The bandgap of CuGaSnSe4 is 1.42 eV.

SrCuSF's bandgap is 3.1 eV.

What is the bandgap of CuGaS1.5Se0.5? It is 2.29 eV.

NaCu5S3 has a 0.49 eV bandgap.

CuBiS2 has a wider bandgap (1.65 eV) than CsCu5S3 (1.41 eV).